For RuSbTe, $E_g$ = 0.5 eV. The band gap of ErNi0.96Sb (0.1 eV) is narrower than that of Cu2.95SbSe4 (0.29 eV). Li₃Sb (hexagonal) possesses a band gap of around 1.0 eV. The valence and conduction bands of Gd₂InSbO₇ are separated by 2.9 eV. The valence and conduction bands of MgAgSb are separated by about 0.16 eV. Going from IrSb₂ to Sr₂Sb₂O₇, the band gap rises from 0.98 eV to 4.0 eV. For CrSbSe₃, the band gap is 0.7 eV. Another example is PbSb₂S₄, with a band gap of 1.13 eV.